| Compound | $E_g$ (eV) |
|---|---|
| Pb5(VO4)3Cl | 2.99 |
| Pb4SCl6 | 2.5 |
| SnTe(PbSe)4 | 0.14 |
| K2Pb3C3O9F2 | 4.32 |
| BaPb0.75Bi0.25O3 | 0 |
| Pb0.97Ge0.03Se | 0.25 |